Table 5. Band gap of some solids
Material	$E_g$ (eV)
GeIrLa	0
Mg2Ge0.6Si0.4	0.75
Sr2CdGe2OS6	3.13
lead germanate (Pb5Ge3O11)	3.2
Cs4GeP4S12	3.1
AgAlGeSe4	2.02